Cu2ZnSn0.1Ge0.9S4's band gap is 2.2 eV.

How wide is the band gap in Tl₂Ge₂S₅? It's 2.6 eV.